LaNiBN is a metal, with no energy gap. Boron monophosphide is known to have an energy gap of approximately 2.0 eV. Dysprosium nickel borocarbide is a metallic conductor, and has no energy gap. B4Ru4Y is a metal, with no energy gap. What is the energy gap of Ba2Pt9B6? It has none, as it is a metal. The energy gap of GdAB (GdAl3(BO3)4) is about 7.08 eV. The energy gap of BMo2 is 0 eV, as it is metallic. The energy gap of NH4Be2BO3F2 is approximately 8.12 eV. B2Ir3Th is a metal (E_g = 0 eV). The energy gap of ThPt2B2C is 0 eV, as it is metallic.